Table 6. Band gap of some solids
Material	$E_g$ (eV)
plutonium phosphide	0
ZnP₂ (P41212)	2.21